| Compound | Gap (eV) |
|---|---|
| Sr2Sb2O7 | 4.0 |
| LuRhO3 | 2.2 |
| MgCu2O3 | 1.0 |
| YTiO3 | 1.0 |
| AgAl0.2Ga0.8O2 | 2.31 |
| La2Sn2O7 | 4.5 |
| Bi2O2NCN | 1.8 |
| Sr0.98Ba0.02SnO3 | 3.97 |
| KZn2BO3Cl2 | 6.39 |
| Bi2O2(OH)(NO3) | 3.24 |